Table 8. Band gap of some solids
Material	Eg (eV)
LiInO2	4.0
Al0.08In1.92Se3	1.8
SmInO3	4.12
In2O3	2.8
Ir3Si5Y2	0
Be5Ir	0